What is the bandgap of Ba2YTaO6? It is approximately 4.6 eV.

AgY has no bandgap: it is a metal.